RbSn2Br5's band gap is about 3.08 eV.

For Ba2SnS5, $E_g$ = 2.38 eV.